- Rb6U5V2O23 (C2/c): unit cell (measured) 17.1 Å³ per atom
- Cu2SnS1.5Se1.5 (Cc): unit cell (measured) a = 6.77 Å
- Mn2Au (I4/mmm): unit cell (measured) a = 3.33 Å, c = 8.54 Å
- DyMnAsO (P4/nmm): unit cell (measured) a = 3.96 Å, c = 8.73 Å
- AlOs (Pm-3m): unit cell (measured) a = 3 Å
- BaCdSe2O6 (Pnma, 273 K): unit cell (measured) a = 16.6 Å, b = 5.45 Å, c = 7.12 Å, 16.1 Å³ per atom
- Sc2SiB2Ir5 (P4/mbm): unit cell (measured) a = 9.23 Å, c = 3.07 Å, 13.1 Å³ per atom
- YbBi2BrO4 (P4/mmm, powder): unit cell (measured) a = 3.85 Å, c = 9.13 Å
- NbCoO4 (C2/m): unit cell (measured) 11.8 Å³ per atom
- LuGa3 (Pm-3m): unit cell (measured) a = 4.17 Å, 18.1 Å³ per atom
- LiNb3O8 (P21/c, powder): unit cell (measured) a = 7.46 Å
- BaSi(AgS2)2 (I-42m, powder): unit cell (measured) a = 6.75 Å, c = 8 Å